With a gap of 3.8 eV, BaZn(SeO3)2 is a wide-gap material.

E_g(PbBiO2Cl) = 2.55 eV.

What is the gap of NH4Zn2BO3Cl2? It is around 6.53 eV.

Ca2CuO3 is a semiconductor. Its gap is 1.7 eV.

Take the gap of Gd2Sn2O7 to be 4.9 eV.

YbAlO3 is known to have a gap of 5.0 eV.

For Bi2Mo0.94W0.06O6, the gap is about 2.56 eV.

BaNbO2N is characterized by a gap of 1.7 eV.

For V2O3, the gap is 0.6 eV.

The accepted value for the gap of V6O13 is 0.12 eV.